Some typical values of the bandgap are 4.94 eV for K2HC3N3O3, 3.25 eV for C14H8S2, 0 eV for YbC6 and 3.37 eV for SnC2(SN)2.